Band gap
- MgZn₅: 0 eV
- Zn₅CdSe₆: 2.43 eV
- CeZn₃P₃: 0.37 eV
- Cu2ZnSnS0.92Se3.08: 1.19 eV
- ZnAs: 0.9 eV
- Zn: 0 eV
- ZnGa₂GeN₄: 3.02 eV
- ZnCaOS: 3.7 eV
- LaZn: 0 eV
- K₂Zn₃Se₄: 3.0 eV